How wide is the forbidden gap in Ir3Si5? It's 1.2 eV. Fe3Si5Y2 is metallic, so its forbidden gap is 0 eV. What is the forbidden gap of Na8Si46? It has none, as it is a metal. CoNb4Si is metallic, so its forbidden gap is 0 eV. Ag2PbSiS4 has a 1.87 eV forbidden gap. Nb5Si3 has a forbidden gap of 0 eV. It is a metal.